Values from experiment

| compound | value [10^-3 at. %], experimental |
|---|---|
| Si (Fd-3m, 1603 K): Maximum solid solubility of In in crystalline Si, reported at 1330 °C, in thousandths of an atomic percent (a concentration, not an energy) | 5 |